Some typical values of the bandgap are 4.9 eV for Zn3Pb3TeP2O14, 1.73 eV for Cs2TeBr4I2, 0.26 eV for BaBiTe3, 2.96 eV for Zn3V2TeO10, 1.66 eV for Cd0.95Mn0.05Te, 1.72 eV for Cd0.9Be0.1Te, 1.45 eV for ThTeO, 0.22 eV for Bi2Te2S, 3.86 eV for Sr2Ni0.4Zn0.6TeO6 and 0.6 eV for ditellurium bromide (Te2Br).